composition & method & magnetic anisotropy constant [MJ/m³] \\
\hline
MnAlGe (P4/nmm, before correction for the dipole–dipole interaction energy, extrapolated to 0 K, by magnetisation measurements, on a single crystal) & experiment & 0.97 \\